Experimental results

Ba2NbN3 (C2/c) | lab-measured | unit cell b = 11.77 Å, c = 13.23 Å
H6C5O2 (P212121, 163 K) | lab-measured | unit cell a = 5.37 Å, b = 8.97 Å, c = 9.92 Å, 9.2 Å³ per atom
MnNb2O6 (Pbcn) | lab-measured | unit cell a = 14.42 Å, b = 5.76 Å, c = 5.08 Å, 11.7 Å³ per atom
Co0.37Pt0.63 (Fm-3m) | lab-measured | unit cell a = 3.79 Å
Ba2ReO5 (Pnma) | lab-measured | unit cell a = 7.32 Å, b = 5.77 Å, c = 11.41 Å, 15.1 Å³ per atom
CsHS (I4/m, powder) | lab-measured | unit cell a = 8.2 Å, c = 9.02 Å
C12H9N2O6V (P-1, 293 K) | lab-measured | unit cell a = 7.91 Å, b = 12.57 Å, c = 13.4 Å
U4Mo5Si3 (P63/mmc) | lab-measured | unit cell a = 5.37 Å, c = 8.58 Å
CuBr2 (C2/m, powder, monoclinic layered, quasi-1D chains, 298 K) | lab-measured | unit cell a = 7.2 Å, b = 3.5 Å, c = 7 Å
Dy3CuGeSe7 (P63, 153 K) | lab-measured | unit cell a = 10.25 Å, c = 6.03 Å, 22.9 Å³ per atom
CuC5N4H10Cl2 (P-1, 293 K) | lab-measured | unit cell 11.5 Å³ per atom
C12H8AgClN2 (C2, 296 K) | lab-measured | unit cell 11.1 Å³ per atom